Reported measurements

Q: What Sommerfeld coefficient has been measured for PuB2C (R-3m, at low temperatures, by relaxation calorimetry, on a polycrystal)?
A: 14 mJ/(mol K²).

Q: What Sommerfeld coefficient has been measured for Bi2Pt (Pa-3, by relaxation calorimetry, on a single crystal)?
A: 2 mJ/(mol K²).

Q: What Sommerfeld coefficient has been measured for Ce (Fm-3m)?
A: 12.8 mJ/(mol K²).

Task: give the experimental result for YGa5Co (P4/mmm, from the heat capacity, on a single crystal).
Answer: Sommerfeld coefficient 6.64 mJ/(mol K²)

Q: What Sommerfeld coefficient has been measured for RhGe (P213, from 4 to 7 K, from the heat capacity, on a polycrystal)?
A: 2.9 mJ/(mol K²).

Q: What Sommerfeld coefficient has been measured for LaOs4Sb12 (Im-3, below 4 K, by thermal-relaxation calorimetry, on a single crystal)?
A: 54 mJ/(mol K²).

Q: What Sommerfeld coefficient has been measured for LaRu4P12 (Im-3, from 2.8 to 6 K, by thermal-relaxation calorimetry, on a polycrystal)?
A: 29 mJ/(mol K²).

Task: give the experimental result for Yb2Ni12As7 (P-6, at low temperatures, by relaxation calorimetry, on a single crystal).
Answer: Sommerfeld coefficient 74.8 mJ/(mol K²)

Task: give the experimental result for UTeO (P4/nmm, roughly, at a low temperature, from the heat capacity, on a single crystal).
Answer: Sommerfeld coefficient 6 mJ/(mol K²)

Task: give the experimental result for LiGa2Rh (Fm-3m).
Answer: Sommerfeld coefficient 4.73 mJ/(mol K²)

Task: give the experimental result for CrAsRh (P-62m, at low temperatures, from the heat capacity, on a single crystal).
Answer: Sommerfeld coefficient 33 mJ/(mol K²)

Q: What Sommerfeld coefficient has been measured for Zr2Co (I4/mcm, at a low temperature, by calorimetry)?
A: 28 mJ/(mol K²).

Task: give the experimental result for Tl(NiSe)2 (I4/mmm, roughly, from the heat capacity, on a single crystal).
Answer: Sommerfeld coefficient 40 mJ/(mol K²)

Q: What Sommerfeld coefficient has been measured for CaCu3Ru4O12 (Im-3, above 2 K, from the low-temperature heat capacity, on a polycrystal)?
A: 92 mJ/(mol K²).

Q: What Sommerfeld coefficient has been measured for UIr (P21)?
A: 49 mJ/(mol K²).

Q: What Sommerfeld coefficient has been measured for SrRu4Sb12 (Im-3)?
A: 10 mJ/(mol K²).